Table 5. Forbidden gap of some solids
Material	Eg (eV)
Li2BaGeS4	3.66
LaPt4Ge12	0
CeNiGe2	0
Cu0.645Ga0.615Ge0.38S2	2.28
Pb0.91Ge0.09Se	0.28
PbGa2GeS6	2.37
Cu2ZnGeSe4	1.63
Ag2GeTe3	0.25
Ag2ZnGeS4	2.5
Y5Ge3	0